Cs₂SnI₃Br₃ has a 1.43 eV energy gap.

How wide is the energy gap in AlSnBO₄? It's around 3.73 eV.

SnS0.83Se1.17 has a 1.53 eV energy gap.

SrSnO₃ possesses an energy gap of approximately 4.16 eV.